BaCsFe4As4
Band gap: 0 eV

CsAu
Band gap: 2.5 eV

Cs2Cr3As3
Band gap: 0 eV

CsVO3
Band gap: 3.1 eV

Cs2Sn0.5Ti0.5Br6
Band gap: 1.82 eV

CsCu5Se3
Band gap: 1.4 eV